| Material | Eg (eV) |
|---|---|
| As3W2 | 0 |
| Pb2WO5 (C2/m) | 3.9 |
| tungsten monoboride | 0 |
| barium nickel tungstate | 3.2 |
| Ba2WO5 | 3.9 |
| CsIn0.33W1.67O6 | 3.5 |